Table 7. Gap of some solids
Material	$E_g$ (eV)
WSe2	1.2
Xe	9.3
YPtSb	0.16
Y2C	0
Ge2Y	0
Pt3Y7	0
Y4Si3S12	2.5
Y3Al5O12	6.5
Y3Ni	0
YPdBi	0.1